| Compound | Band gap (eV) |
|---|---|
| LaMg2 | 0 |
| YMg2Cu9 | 0 |